The gap in MgDy2S4 amounts to 2.38 eV. HfS1.66Se0.34 exhibits a gap of 1.73 eV. SnS is a semiconductor. Its gap is 1.08 eV. How wide is the gap in K2Cu2GeS4? It's around 2.3 eV. The conduction band of Zn3GaInS6 lies approximately 3.26 eV above its valence band. It takes 1.85 eV to lift an electron across the gap of Na0.75Cu0.25In5S8. For KCu4S3, the gap is zero. With a gap of 2.92 eV, KAg2PS4 is a semiconductor. Pb5S2I6 has a 1.8 eV gap. What is the gap of Bi2Te1.6S1.4? It is about 0.2 eV.